The bandgap is 0 eV for Cu2MnAl, 1.2 eV for Cu3BiS3, 1.3 eV for CuNbN2 and 1.7 eV for Eu2CuO4.